| Crystal | Band gap (eV) |
|---|---|
| KHfCuSe3 | 1.3 |
| EuCu2SiS4 | 2.36 |
| SrTmCuS3 | 2.57 |
| CuGa3Se5 | 1.82 |
| CsHfCuS3 | 1.7 |
| LaNi2Cu3 | 0 |